Consider Ca2.5Sr0.5Ti2O7, which has a band gap of about 3.9 eV. Ca₅Bi₂(NH)₂ is a semiconductor. Its band gap is 0.94 eV. Calcium iodide (CaI₂) is an insulator. Its band gap is about 6.0 eV. Ca₃AlSb₃ is known to have a band gap of 0.65 eV.